The conduction band of Ba8Sn4S15 lies around 2.31 eV above its valence band. Take the gap of BaZr0.9999Bi0.0001O3 to be 4.9 eV.